Table 2. Forbidden gap of some solids
Material	$E_g$ (eV)
Pb2Ti4O9F2	3.0
Ti0.77Ge0.23O2	3.03